Values from experiment

Experiments find that TiF2 (Fm-3m) has a unit cell of a = 5.155 Å, 11.42 Å³ per atom.